GdPdBi possesses a band gap of 0.08 eV.

CoBi3 has no band gap: it is a metal.